Consider Ca2CdP2, which has a band gap of 1.98 eV.

The accepted value for the band gap of calcium titanium oxide (CaTiO3) is about 3.5 eV.

For calcium, the band gap is zero.

How wide is the band gap in Ca5As2(NH)2? It's 2.01 eV.

How wide is the band gap in calcium orthovanadate (Ca3V2O8)? It's approximately 3.55 eV.

For Na2Ca2(CO3)3, the band gap is about 6.05 eV.

ScCuCa0.01O2's band gap is 3.91 eV.

CaAu5 is a metal, with no band gap.

For Li3CaMnN3, $E_g$ = 1.19 eV.

The conduction band of rubidium calcium fluoride (RbCaF3) lies around 10.9 eV above its valence band.